| Crystal | Eg (eV) |
|---|---|
| BiI0.3Br0.7 | 0.2 |
| cesium hexabromotellurate | 2.2 |
| Cs2NaY0.997Ce0.003Br6 | 6.16 |
| CsSnCl2.7Br0.3 | 2.71 |
| niobium pentabromide | 2.0 |
| cesium hexabromoplatinate (Cs₂PtBr₆) | 1.88 |
| Hg₃Te₂Br₂ | 2.7 |
| cesium tribromocuprate(II) | 1.8 |
| DyOBr | 5.41 |
| CuAlBr₂Cl₂ | 4.39 |